The bandgap in CeRu₄As₁₂ amounts to 0.1 eV.

CeRh₂As₂ is a metal, with no bandgap.

Ce₂RhIn₈ is a metallic conductor, and has no bandgap.

CeORuP has a bandgap of 0 eV. It is a metal.

ZnCe₆Si₂S₁₄ possesses a bandgap of 1.8 eV.

CeAl₂Ga₂ is a metal (Eg = 0 eV).